The conduction band of Al0.44In0.56P lies about 2.33 eV above its valence band.

With an energy gap of 0.23 eV, AsP is a narrow-gap material.

In3As2P has a 0.7 eV energy gap.

W3P is a metallic conductor, and has no energy gap.

Aluminum phosphate (AlPO4) is an insulator. Its energy gap is around 8.1 eV.

It takes around 1.3 eV to lift an electron across the energy gap of SrP2.

The accepted value for the energy gap of yttrium(III) phosphide (YP) is 1.0 eV.

The energy gap of NdOs4As12 is 0 eV, as it is metallic.

The energy gap of osmium disilicide is about 1.4 eV.

For OsAs2, Eg = 0.9 eV.